Experiment gives H2 (P63/mmc, polycrystal, 4.2 K) a transverse speed of sound of 1.16 km/s.
Experiments find that FeS2 (Pa-3, from the shear modulus and density) has a transverse speed of sound of 5.01 km/s.
Experiments find that Au (Fm-3m, polycrystal) has a transverse speed of sound of 1.19 km/s.
Experiment gives Ce (Fm-3m) a transverse speed of sound of 1.34 km/s.